The accepted value for the energy gap of ZnSiAs2 is 1.7 eV.

For Zn0.95Mg0.05O, the energy gap is 3.26 eV.

ZnSnO3 ($E_g$ = 3.5 eV) is a wide-gap material.

$E_g$(ZnAs) = 0.9 eV.